The bandgap is 2.5 eV for Cd(LuS2)2 and 1.74 eV for Cd2P3I.